Tl2Hg3Se4
Forbidden gap: 1.57 eV

Tl3AsS4
Forbidden gap: 1.8 eV

TlSbP2S6
Forbidden gap: 2.34 eV

TlFeSe2
Forbidden gap: 0.68 eV